KPbBiSe₃
Band gap: 0.58 eV

Na₃CuSnSe₄
Band gap: 2.07 eV

Tl₄PbSe₃
Band gap: 0.34 eV

Ag₂ZrF₂(SeO₃)₂
Band gap: 3.12 eV

CuIn₃Se₅
Band gap: 1.21 eV

La₂Co₂Se₂O₃
Band gap: 1.4 eV